- Ga2MnCo (Fm-3m, powder): unit cell (experimental) a = 5.832 Å
- NpAl4 (Imma): unit cell (experimental) b = 6.26 Å
- La2GaRh2 (Cmce, 295 K): unit cell (experimental) a = 5.925 Å, b = 9.84 Å, c = 7.502 Å
- Nb5Cu4Si4 (I4/m): unit cell (experimental) a = 10.191 Å, c = 3.6 Å, 14.38 Å³ per atom
- OsS2 (Pa-3): unit cell (experimental) a = 5.62 Å
- LaSn3 (Pm-3m): unit cell (experimental) a = 4.782 Å, 27.34 Å³ per atom
- KAlH6O2F6 (Pa-3): unit cell (experimental) a = 8.646 Å, 10.10 Å³ per atom
- Cu3.01Sb0.89As0.12Se3.98 (I-42m): unit cell (experimental) a = 5.631 Å
- CsUAgS3 (Cmcm, 153 K): unit cell (experimental) a = 4.098 Å, b = 15.168 Å, c = 10.505 Å, 27.21 Å³ per atom
- CaTiSiO5 (P21): unit cell (experimental) 11.43 Å³ per atom
- Nb0.8Ta0.2Se2 (P63/mmc): unit cell (experimental) a = 3.445 Å, c = 12.61 Å
- Co2Te3O8 (C2/c): unit cell (experimental) a = 12.69 Å, b = 5.211 Å, c = 11.632 Å
- YRh4B4 (I41/acd): unit cell (experimental) a = 7.434 Å, c = 14.934 Å
- CrCoSi (Pnma, powder): unit cell (experimental) a = 5.772 Å, b = 3.664 Å, c = 6.775 Å
- AlAsO4 (I-4): unit cell (experimental) a = 4.9 Å, c = 6.64 Å, 13.29 Å³ per atom
- Mn4Ta2O9 (P-3c1, powder, 295 K): unit cell (experimental) a = 5.331 Å, c = 14.339 Å
- Eu2In (Pnma, powder, orthorhombic Co2Si-type, Pnma setting, 300 K): unit cell (experimental) a = 7.454 Å, b = 5.582 Å, c = 10.312 Å
- Gd2Zn17 (R-3m): unit cell (experimental) a = 8.996 Å, c = 13.169 Å, 16.19 Å³ per atom
- SrBNO (P21/c): unit cell (experimental) 12.76 Å³ per atom
- C9H4Cl3IO (P-1, 296 K): unit cell (experimental) a = 4.266 Å, b = 10.494 Å, c = 13.381 Å
- In2H6C5O11 (P21/c, 298 K): unit cell (experimental) 11.54 Å³ per atom
- BaTiO3 (P4mm, powder): unit cell (experimental) a = 3.996 Å, c = 4.031 Å
- GaBO3 (R-3c, 100 K): unit cell (experimental) a = 4.566 Å, c = 14.176 Å
- SrAu4.76In1.24 (I4/mmm): unit cell (experimental) a = 7.188 Å, c = 5.528 Å